Another example is Bi2Pd(SeO3)4, with a band gap of approximately 2.06 eV.

Y4O4Se2.83's band gap is 1.28 eV.

It takes 4.14 eV to lift an electron across the band gap of Sr2ZnTeO6.

Dilithium peroxide (Li2O2) is a semiconductor with a band gap of approximately 3.0 eV.

C18H10Cl2O2S2 is characterized by a band gap of 2.08 eV.

Nickelous oxide is a wide-gap material whose band gap is 3.85 eV.